Values from experiment

Measurements on Li3PO4 (Pnma) yield a unit cell of a = 10.53 Å, b = 6.12 Å, c = 4.93 Å, 9.93 Å³ per atom.
By experiment, one obtains for CoH8C4S4N6 (P-1, 293 K) a unit cell of 12.28 Å³ per atom.
By experiment, one obtains for RbNbS2O9 (Pnma) a unit cell of a = 17.1 Å, b = 5.205 Å, c = 8.76 Å, 14.99 Å³ per atom.
Measurements on NaBH8O7 (P-1) yield a unit cell of c = 7.283 Å.